NiH6C4S6 (P21/c, 297 K) by measurement -> unit cell 15.35 Å³ per atom
In1.951Cd0.049O3 (Ia-3) by measurement -> unit cell a = 10.12 Å
Tl3BSe3 (P21/m) by measurement -> unit cell 27.18 Å³ per atom
YFe2Si2 (I4/mmm, powder) by measurement -> unit cell a = 3.91 Å, c = 9.92 Å
Cu6GeWS8 (P63mc) by measurement -> unit cell a = 7.524 Å, c = 12.39 Å, 18.98 Å³ per atom
Ba3Si2As4 (C2/c) by measurement -> unit cell 30.00 Å³ per atom
KBC9N3F5 (P21/c, 123 K) by measurement -> unit cell 14.65 Å³ per atom
Na2S2O5 (P21/c, 153 K) by measurement -> unit cell 14.71 Å³ per atom
C4H5O2NF2 (P21/c, 293 K) by measurement -> unit cell 9.49 Å³ per atom
CuInSe2 (I-42d, powder) by measurement -> unit cell a = 5.782 Å, c = 11.619 Å
Rb2TiCl6 (Fm-3m) by measurement -> unit cell a = 9.922 Å, 27.13 Å³ per atom
YbPt (Pnma) by measurement -> unit cell a = 6.805 Å, b = 4.416 Å, c = 5.492 Å, 20.63 Å³ per atom